- H2 (P63/mmc, polycrystal, 4 K): longitudinal speed of sound (experimental) 2.1 km/s
- Ir (Fm-3m, polycrystal): longitudinal speed of sound (experimental) 5.3 km/s
- Al2(FeSi)3 (P-1, polycrystal, 98% dense): longitudinal speed of sound (experimental) 7.6 km/s
- MgSiO3 (Pbca, polycrystal): longitudinal speed of sound (experimental) 8 km/s